Table 5. Bandgap of some solids
Material	E_g (eV)
HgMg3	0
Mg2NiH4	1.68
Mg2PN3	5.0
MgNb2O6	4.2
Mg3Sb1.1Bi0.9	0.24
Hg0.85Mn0.15Se	0.41
La2MnNiO6	1.4
Eu2MnGe2S6O	2.34
Mn5Si3	0
Mn3Sn	0